Reported measurements

Q: What unit cell has been measured for TbGa1.18Si0.82 (I41/amd, 120 K)?
A: c = 14.22 Å.

Q: What unit cell has been measured for Re3Se7Cl7 (Pbcm)?
A: a = 11.9 Å, b = 14.17 Å, c = 10.15 Å, 25.2 Å³ per atom.

Task: give the experimental result for MgP2H12C6O14 (P-1).
Answer: unit cell 9.5 Å³ per atom

Task: give the experimental result for Ta (Im-3m).
Answer: unit cell a = 3.3 Å, 18.0 Å³ per atom

Q: What unit cell has been measured for Co3C9SeO9 (P-1)?
A: 17.0 Å³ per atom.

Q: What unit cell has been measured for Li2RuO3 (P21/m, 100 K)?
A: b = 8.77 Å.

Task: give the experimental result for C10H10OS (P-1, 293 K).
Answer: unit cell 10.6 Å³ per atom

Q: What unit cell has been measured for Na3VH6O7 (R3, 298 K)?
A: a = 8.51 Å, c = 7.79 Å.

Q: What unit cell has been measured for Ba5P4 (Cmce)?
A: a = 16.52 Å, b = 8.34 Å, c = 8.42 Å.

Task: give the experimental result for SrC2 (C2/c, powder).
Answer: unit cell a = 7.05 Å, b = 4.47 Å, c = 7.68 Å

Q: What unit cell has been measured for VS4 (C2/c)?
A: 21.0 Å³ per atom.

Q: What unit cell has been measured for AuSb2 (Pa-3)?
A: a = 6.66 Å.

Q: What unit cell has been measured for SmZnAsO (P4/nmm, powder)?
A: a = 4 Å, c = 8.9 Å.

Task: give the experimental result for Yb2Mn2O7 (Fd-3m, powder).
Answer: unit cell a = 9.83 Å

Task: give the experimental result for SiC (F-43m).
Answer: unit cell a = 4.36 Å, 10.3 Å³ per atom

Task: give the experimental result for Cs2Sn0.959Te0.041Cl6 (Fm-3m).
Answer: unit cell a = 10.39 Å

Q: What unit cell has been measured for K3TbP2O8 (P21/m, 293 K)?
A: 14.0 Å³ per atom.

Task: give the experimental result for LiCo0.9Al0.1O2 (R-3m).
Answer: unit cell a = 2.81 Å, c = 14.07 Å

Task: give the experimental result for K5AuP2 (P63/mmc).
Answer: unit cell a = 5.64 Å

Q: What unit cell has been measured for NiRu5C17O16 (P-1, 296 K)?
A: 16.7 Å³ per atom.

Q: What unit cell has been measured for LiTl (Pm-3m)?
A: a = 3.44 Å, 20.3 Å³ per atom.

Q: What unit cell has been measured for TbFeO3 (Pnma, powder)?
A: a = 5.6 Å, b = 7.64 Å, c = 5.33 Å.

Q: What unit cell has been measured for Ca0.945Er0.055F2.055 (Fm-3m, nanostructure)?
A: a = 5.47 Å.

Task: give the experimental result for Li6YB3O9 (P21/c).
Answer: unit cell 9.9 Å³ per atom

Task: give the experimental result for CsAuCl3 (Fm-3m).
Answer: unit cell a = 10.46 Å, 28.6 Å³ per atom

Q: What unit cell has been measured for S2N (P42nm)?
A: a = 11.25 Å, c = 3.84 Å.

Task: give the experimental result for AgH8C4N4 (P212121, 173 K).
Answer: unit cell a = 6.91 Å, b = 9.35 Å, c = 11.03 Å, 10.5 Å³ per atom

Task: give the experimental result for Hf0.5Ta0.5C0.96 (Fm-3m).
Answer: unit cell a = 4.55 Å

Q: What unit cell has been measured for K3TlAu5 (Imma, 293 K)?
A: a = 5.59 Å, b = 19.71 Å, c = 8.43 Å, 25.8 Å³ per atom.

Task: give the experimental result for La2Hf2O7 (Fd-3m, powder, cubic pyrochlore, 300 K).
Answer: unit cell a = 10.77 Å

Task: give the experimental result for KSn2Au4 (I-4c2).
Answer: unit cell a = 8.85 Å, c = 8.18 Å, 22.9 Å³ per atom

Task: give the experimental result for AlSCl3O2 (P-1, 168 K).
Answer: unit cell 22.6 Å³ per atom